Experimental results

formula, source, unit cell
GaCuS2 (I-42d), lab-measured, "a = 5.356 Å, c = 10.483 Å"
EuClO (P4/nmm), lab-measured, "a = 3.965 Å, c = 6.695 Å, 17.54 Å³ per atom"
"Al2SiO5 (Pnma, sillimanite, Pbnm setting, 298 K)", lab-measured, "a = 7.488 Å, b = 7.681 Å"
"NdRe3H6O15 (P21/c, 293 K)", lab-measured, 12.92 Å³ per atom
"C6H5O2N5 (P21/c, 294 K)", lab-measured, 9.48 Å³ per atom
Fe2TeSe (P4/nmm), lab-measured, c = 6.03 Å
"Mg0.301Fe0.758Al1.941O4 (Fd-3m, 296 K)", lab-measured, a = 8.141 Å
"C6H13O2N (P-1, 150 K)", lab-measured, 7.89 Å³ per atom
Ba3TmRu2O9 (P63/mmc), lab-measured, "a = 5.869 Å, c = 14.454 Å, 14.37 Å³ per atom"
"GaTe (P63/mmc, film, 9 nm)", lab-measured, c = 16.55 Å
NdVO3 (Pm-3m), lab-measured, "a = 3.89 Å, 11.77 Å³ per atom"
InAgO2 (R-3m), lab-measured, "a = 3.277 Å, c = 18.878 Å, 14.63 Å³ per atom"
CoRu (P63/mmc), lab-measured, "a = 2.6 Å, c = 4.165 Å"
"C9H8 (Aea2, 298 K)", lab-measured, "a = 10.625 Å, b = 17.084 Å, c = 7.593 Å, 10.13 Å³ per atom"
GdSb2O4Cl (P4212), lab-measured, c = 8.815 Å
Cu2ZnSn0.8Ge0.2Se4 (I-4), lab-measured, "a = 5.671 Å, c = 11.29 Å"
LaSiNO2 (P63/mcm), lab-measured, "a = 7.31 Å, c = 9.55 Å, 14.73 Å³ per atom"
Nb0.3Ti0.7Se2 (P-3m1), lab-measured, "a = 3.516 Å, c = 6.061 Å"
"La3Au2 (P4/mbm, 295 K)", lab-measured, "a = 8.431 Å, c = 4.062 Å"
KPHO3F (P21), lab-measured, 14.00 Å³ per atom
"PrPt2Si2 (P4/nmm, CaBe2Ge2-type tetragonal)", lab-measured, "a = 4.243 Å, c = 9.781 Å"
Rb2Co2O3 (Pnma), lab-measured, "a = 11.729 Å, b = 6.058 Å, c = 8.004 Å, 20.31 Å³ per atom"
"AgC5N2H8Br2 (P21/c, 291 K)", lab-measured, 12.67 Å³ per atom
"HoCo2B2 (I4/mmm, powder)", lab-measured, "a = 3.552 Å, c = 9.251 Å"